Band gap
- Lu3Ga5O12: 5.53 eV
- NaSc(SeO3)2: 5.5 eV
- NdCoAsO: 0 eV
- Ti0.997V0.003O2: 3.16 eV
- CsAu(IO3)4: 2.6 eV
- TmCrO3: 3.29 eV
- Cd(SbO3)2: 3.48 eV
- BaPd(IO3)4: 1.97 eV
- RbBe2BO3F2: 8.18 eV
- Sr2V2O7: 2.97 eV